Experimental results

- Ga2O3 (C2/m, nanostructure, beta, monoclinic, diffuse reflectance): band gap (lab-measured) 4.78 eV
- KNb3O8 (Cmcm, powder): band gap (lab-measured) 3.7 eV
- CdTe (F-43m, room-temperature optical absorption): band gap (lab-measured) 1.49 eV
- Fe1.4Ga0.6O3 (R-3c, UV-visible absorption): band gap (lab-measured) 2.41 eV
- EuS (Fm-3m, optical absorption edge): band gap (lab-measured) 1.64 eV
- LiEuPSe4 (Ama2): band gap (lab-measured) 2.0 eV
- PbI2 (P63mc, nanostructure, 6 nm, band-edge exciton photoluminescence peak wavelength, 4 K): band gap (lab-measured) 2.54 eV
- Sr2Sb2O7 (Imma, powder, orthorhombic, UV-vis diffuse reflectance): band gap (lab-measured) 4.3 eV
- AgF2 (Pbca, ceramic, alpha-AgF2, spectroscopic ellipsometry): band gap (lab-measured) 2.2 eV
- RbPbCO3F (P-6m2, powder, diffuse reflectance absorption edge (Kubelka-Munk), 295 K): band gap (lab-measured) 4.1 eV
- Ti0.96Gd0.01Mo0.03O2 (I41/amd, doped, anatase, diffuse reflectance): band gap (lab-measured) 2.63 eV
- ZnP2 (P21/c, a direct gap, at an unstated temperature, from exciton absorption spectra): band gap (lab-measured) 1.6 eV
- FeSb2 (Pnnm, marcasite, electrical transport): band gap (lab-measured) 0.03 eV
- AgGaGeS4 (Fdd2, orthorhombic Fdd2, 300 K): band gap (lab-measured) 2.84 eV
- Pr4Se3O4 (Amm2, powder, diffuse reflectance): band gap (lab-measured) 1.9 eV
- Li2NiSn3S8 (Fd-3m, powder, spinel, UV-vis diffuse reflectance): band gap (lab-measured) 1.35 eV
- PuO2 (Fm-3m, film, optical absorption, 295 K): band gap (lab-measured) 2.8 eV
- BaCd2As2 (P-3m1, ceramic, CaAl2Si2-type trigonal, four-probe electrical resistivity versus temperature): band gap (lab-measured) 0.4 eV
- InSe (R3m, at an unstated temperature, from exciton peaks in transmission): band gap (lab-measured) 1.35 eV
- Sr2Ti0.6Mn0.4O4 (I4/mmm, UV-Vis-NIR against BaSO4): band gap (lab-measured) 1.8 eV
- SrLa2Ti3O10 (C222, powder, diffuse reflectance): band gap (lab-measured) 3.14 eV
- LiNbO3 (R3c, optical absorption edge, 298 K): band gap (lab-measured) 3.72 eV
- NaZrCuS3 (Cmcm, powder, diffuse reflectance): band gap (lab-measured) 1.4 eV
- Ag2Te (P21/c): band gap (lab-measured) 0.05 eV